The conduction band of Sr4Ta2O9 lies 4.81 eV above its valence band. It takes 4.61 eV to lift an electron across the gap of GaTaO4.